Cu2ZnSn0.8Si0.2Se4 is known to have a gap of approximately 1.3 eV.

Dicalcium silicide (Ca2Si) has a 0.9 eV gap.